MnZn(GeN2)2 has a band gap of 2.6 eV. Another example is ZnGeP2, with a band gap of approximately 2.2 eV.